| Crystal | $E_g$ (eV) |
|---|---|
| Ca6Sb0.94Bi1.06N2 | 1.1 |
| PbSb2S4 | 1.13 |